Nb2O5 is a wide-gap material. Its bandgap is 3.4 eV.

With a bandgap of 3.0 eV, AgNb0.35Ta0.65O3 is a semiconductor.

LaNb3O9 is known to have a bandgap of around 3.22 eV.

The valence and conduction bands of NbO2 are separated by 0.88 eV.

What is the bandgap of NbBr5? It is 2.0 eV.

For CuNbN2, the bandgap is 1.3 eV.